Measured properties

composition & method & unit cell \\
\hline
LiNbO3 (R3c, 293 K) & experiment & a = 5.152 Å, c = 13.869 Å, 10.63 Å³ per atom \\
Li3SbO4 (P2/c, 293 K) & experiment & 9.49 Å³ per atom \\
CuAlO2 (R-3m, powder) & experiment & a = 2.861 Å, c = 16.974 Å \\
Co1.96Mn1.03Sn1.01 (Fm-3m) & experiment & a = 5.987 Å \\
C14H8ClNO2 (P212121, 294 K) & experiment & a = 6.819 Å, b = 7.706 Å, c = 21.749 Å, 10.99 Å³ per atom \\
Li2ZrTeO6 (R3, powder) & experiment & a = 5.172 Å, c = 13.847 Å \\
LaNi3Mn2 (P6/mmm, 20 K) & experiment & a = 5.174 Å, c = 4.133 Å \\
SrC2S2N2 (C2/c) & experiment & 19.12 Å³ per atom \\
Sn0.95In0.05S (Pnma, film) & experiment & a = 11.15 Å \\
CuN2O6 (Pmn21) & experiment & a = 11.12 Å, b = 5.05 Å, c = 8.28 Å, 12.92 Å³ per atom \\
CsPbI3 (Pnma, 295 K) & experiment & a = 8.864 Å, b = 12.484 Å, c = 8.578 Å, 47.46 Å³ per atom \\
MnSbAu (F-43m) & experiment & a = 6.374 Å, 21.58 Å³ per atom \\
Lu5Ir2 (C2/c) & experiment & a = 15.062 Å, b = 6.279 Å, c = 7.073 Å \\
SrCu4As2 (R-3m) & experiment & a = 4.203 Å, c = 23.452 Å, 17.08 Å³ per atom \\
Pr2Rh2Ga (Cmce, powder, orthorhombic ordered La2Ni3-type, Cmca setting, 300 K) & experiment & a = 5.869 Å, b = 9.607 Å, c = 7.464 Å \\
H4C4S (P21, 2 K) & experiment & 11.48 Å³ per atom \\
EuMg2Bi2 (P-3m1, 200 K) & experiment & a = 4.77 Å, c = 7.846 Å \\
BaU2S5 (P21/c, 100 K) & experiment & 23.27 Å³ per atom \\
HgBr2 (Cmc21) & experiment & a = 4.624 Å, b = 6.789 Å, c = 12.445 Å, 32.56 Å³ per atom \\
Na2IrO3 (C2/m, monoclinic honeycomb) & experiment & a = 5.427 Å, b = 9.395 Å, c = 5.614 Å \\
MoS1.6Se0.4 (P63/mmc) & experiment & a = 3.184 Å \\
Pt3Rh (Fm-3m) & experiment & a = 3.882 Å \\
NaAlSi3O8 (P-1) & experiment & 12.77 Å³ per atom \\
Mg3V1.98Nb0.02O8 (Cmce, 298 K) & experiment & a = 6.063 Å, b = 11.444 Å, c = 8.317 Å \\
Co0.7Ni0.3Zr2 (I4/mcm, 303 K) & experiment & a = 6.377 Å, c = 5.391 Å \\
ZnNi3B2 (C2/m, 293 K) & experiment & 9.49 Å³ per atom \\
Li2.12Mn3Ni0.88O8 (P4332) & experiment & a = 8.167 Å \\
ScNiGa (Pnma, powder) & experiment & a = 6.312 Å, b = 4.16 Å, c = 7.228 Å \\
CaSi2NiO6 (C2/c) & experiment & 10.88 Å³ per atom \\
LaSn3 (Pm-3m, polycrystal) & experiment & a = 4.778 Å \\
Ho4CdPd (F-43m, powder) & experiment & a = 13.576 Å \\
TeH14C2N4O8 (C2/c) & experiment & 8.81 Å³ per atom \\